C9H16INO2 (C2/c, 293 K) | lab-measured | unit cell a = 42.768 Å, b = 11.338 Å, c = 10.123 Å
CaCuAs (P63/mmc) | lab-measured | unit cell c = 7.868 Å
Nb2PdS5 (C2/m, ceramic, monoclinic layered sulfide, 300 K) | lab-measured | unit cell a = 12.134 Å, b = 3.277 Å, c = 15.023 Å
Be2W (P63/mmc, powder) | lab-measured | unit cell a = 4.45 Å, c = 7.3 Å